CsAu(IO3)4 is a semiconductor. Its bandgap is 2.6 eV.

What is the bandgap of chromium triiodide (CrI3)? It is around 1.2 eV.

Take the bandgap of BaBrI to be 5.58 eV.

The bandgap of TeI (α) (1.32 eV) is narrower than that of Li6PS5I (3.91 eV).

With a bandgap of about 3.83 eV, C2H8CdI2N4S2 is a wide-gap material.

For BiOBr0.125I0.875, $E_g$ = 1.75 eV.

The bandgap of potassium iodide (KI) is 6.2 eV.

For Hg3S2I2, $E_g$ = 2.25 eV.

Consider HgI2 (tetragonal), which has a bandgap of about 2.13 eV.